Reported measurements

Measurements on HC4S2N2Cl (P21/c, 100 K) yield a unit cell of 16.40 Å³ per atom.